For ZrGeTe, the band gap is zero. The band gap in CsCdInTe₃ amounts to 1.78 eV. Consider La₂Te₃, which has a band gap of approximately 1.4 eV. The band gap in MgTe amounts to about 3.5 eV. The valence and conduction bands of Sn1.03Te are separated by 0.21 eV. The band gap in SmTe amounts to about 0.63 eV. CuGaTe₂ exhibits a band gap of 1.23 eV. The band gap in Pb0.93Sn0.07Te amounts to 0.16 eV. Sm₂Te₃ exhibits a band gap of 0.7 eV. What is the band gap of Sr2Ni0.4Zn0.6TeO6? It is 3.86 eV.